Take the bandgap of Te2V2O9 to be approximately 2.0 eV. RhV3 is metallic, so its bandgap is 0 eV.